Cs₂UCl₆
Band gap: 3.17 eV

SrBiClO₂
Band gap: 3.5 eV

Cs₂LiYCl₆
Band gap: 7.5 eV

RhSeCl
Band gap: 1.4 eV

Hg₃S₂Cl₂
Band gap: 2.56 eV

CdCl₂
Band gap: 6.4 eV